Cs4GeP4S12 is characterized by a band gap of 3.1 eV.

CsPbCO3F (Eg = 4.15 eV) is a wide-gap material.

For CsPb2Cl3.57Br1.43, the band gap is around 4.1 eV.

Eg(CsIO2F2) = 4.5 eV.

Cs2InAgBr6 is a semiconductor. Its band gap is 2.36 eV.

What is the band gap of CsInSe2? It is around 2.81 eV.